CdLa2O2Se2
Band gap: 3.3 eV

LaBS3
Band gap: 3.18 eV

LaTa3O9
Band gap: 3.87 eV

CuLa3GeSe7
Band gap: 2.0 eV

La(CoB)2
Band gap: 0 eV

LaNi2AsN
Band gap: 0 eV

LaFS0.51Se0.49
Band gap: 2.35 eV

LaBr3
Band gap: 5.3 eV

LiNb3O8
Band gap: 3.71 eV

LiNb0.55Ta0.45O3
Band gap: 3.97 eV